Some typical values of the band gap are 4.43 eV for Ba₂Si₅N₈ and 1.9 eV for BaMnSnS₄.